For Ru₂Ge₃ (high-temperature), Eg = 0.34 eV. RuSb₂ is a narrow-gap material whose energy gap is 0.3 eV. Take the energy gap of RuSe₂ to be 0.9 eV. MoRuP is metallic, so its energy gap is 0 eV. LaRuSi₃ is metallic, so its energy gap is 0 eV. TiSiRu₂ is characterized by an energy gap of 0.24 eV. Ru₂Y has no energy gap: it is a metal. Take the energy gap of RuGa₂ to be 0.42 eV. RuTi has an energy gap of 0 eV. It is a metal. The accepted value for the energy gap of RuS1.96 is approximately 1.38 eV.